Experimental results

- GaSb (F-43m, of the heavy holes): hole mass (measured) 0.28 mₑ